RbGeCl3 exhibits a bandgap of approximately 3.9 eV. How wide is the bandgap in Na8Pb2(Ge2S6)2? It's approximately 2.43 eV. Mn0.55Zn0.45GeN2 is a semiconductor. Its bandgap is 2.6 eV. Cu6GeWSe8 (E_g = 1.59 eV) is a semiconductor. Fe2Ge2La is metallic, so its bandgap is 0 eV. Consider Ga2GeSnSe6, which has a bandgap of approximately 1.98 eV.